BaZnSnS₄ is a wide-gap material. Its gap is about 3.25 eV. Ba₃Zr₂S₇ ($E_g$ = 1.28 eV) is a semiconductor. BaFe1.79Se3 is a narrow-gap material. Its gap is 0.3 eV. Going from Ba₃Y₄O₉ to Ba0.999Eu0.001ClI, the gap rises from 5.59 eV to 6.26 eV. BaPd(IO₃)₄ has a 1.97 eV gap. The accepted value for the gap of Cu₂BaSiSe₄ is around 2.62 eV. BaPb₃ is a metal ($E_g$ = 0 eV). Ba₂In₂O₅ has a wider gap (2.94 eV) than BaGa₄Se₇ (2.64 eV).